What is the band gap of SnI2(O3F)2? It is around 4.08 eV. The band gap of FeOCl is 1.9 eV.